What is the band gap of IrSi3As3? It is 1.2 eV.

BaPd2As2 has a band gap of 0 eV. It is a metal.

It takes approximately 1.45 eV to lift an electron across the band gap of silicon arsenide.

Nickel monoarsenide is a metal (Eg = 0 eV).

Eg(Li0.2Na0.8AsSe2) = 1.57 eV.

The valence and conduction bands of GaAs0.25Sb0.75 are separated by 0.68 eV.